Experimental results

Measurements on Cs9Tl4O3 (I23, 298 K) yield a unit cell of a = 13.372 Å, 37.36 Å³ per atom.

Measurements on K3Ta2S11 (C2/c, 180 K) yield a unit cell of a = 35.563 Å, b = 7.836 Å, c = 12.139 Å.